For CuBiSeCl2, $E_g$ = 1.33 eV. The band gap of SnBi2S4 is about 0.54 eV. BiYWO6 possesses a band gap of 2.71 eV. The conduction band of BiCuSeO lies 0.8 eV above its valence band. What is the band gap of Cs3Bi0.4Sb1.6Br9? It is 2.47 eV. $E_g$(CsBiGeS4) = 2.28 eV. It takes 3.0 eV to lift an electron across the band gap of Bi2W2O9. Ti4MnBi2 is a metal, with no band gap. Bi4Ti3O12's band gap is 3.1 eV. C24H56BiI9N4 is characterized by a band gap of 1.58 eV.